| composition | longitudinal speed of sound [km/s], measured |
|---|---|
| ZrCoSb (F-43m, polycrystal, 96% dense) | 5.545 |
| Co (P63/mmc, 298 K) | 5.827 |